The band gap is 7.42 eV for caesium triborate and 1.88 eV for cesium hexabromoplatinate.